GaAgO2 (R-3m, 3-layer polytype, powder, 295 K): Linear compressibility of the a axis of delafossite AgGaO2, -(1/a0) da/dP, under hydrostatic pressure from 1.7 to 9.7 GPa at room temperature (positive means a shrinks) | measured | value 2.01 1e-3 1/GPa
CoPdO2 (R-3m, 300 K): Linear compressibility of PdCoO2 along the in-plane a axis, -(1/a) da/dP, mean from 0 to 9.9 GPa of hydrostatic pressure at 300 K (positive means that a shrinks) | measured | value 1.7 1e-3 1/GPa